Table 4. Band gap of some solids
Material	E_g (eV)
AgTlSe₂	0.72
Ag₃AsO₄	1.55
CsAgCl₂	4.17
AgTe₄Au	0